It takes 3.1 eV to lift an electron across the band gap of NdCrO₃.

Consider Sm₂O₃, which has a band gap of approximately 5.0 eV.

Consider Pb₂WO₅ (C2/m), which has a band gap of about 3.9 eV.

Ca₃Al₂Ge₃O₁₂ is an insulator with a band gap of approximately 6.0 eV.